For GeS0.15Se0.85, the band gap is about 1.21 eV.

Another example is ZnSc2S2.8Se1.2, with a band gap of 1.83 eV.

It takes about 2.49 eV to lift an electron across the band gap of Ba2SnSe3F2.

Tl2Hg3Se4 ($E_g$ = 1.57 eV) is a semiconductor.

Cu2CdGeS2.4Se1.6 is a semiconductor with a band gap of about 1.75 eV.

TlNi2Se2 has no band gap: it is a metal.